How wide is the energy gap in Cs2SnI3.18Br2.82? It's 1.52 eV. What is the energy gap of BaBrI? It is about 5.58 eV. For CsPbBr0.6Cl2.4, Eg = 2.79 eV. With an energy gap of 2.0 eV, niobium pentabromide is a semiconductor.